V3Sb2
Band gap: 0 eV

V5Si3
Band gap: 0 eV

Mn2V2O7
Band gap: 1.75 eV

TmVO4
Band gap: 3.7 eV

V3Ir
Band gap: 0 eV

V3B2
Band gap: 0 eV

V8C7
Band gap: 0 eV

Li3VO4
Band gap: 3.87 eV

V3Pb
Band gap: 0 eV

Ca5Mg4(VO4)6
Band gap: 2.59 eV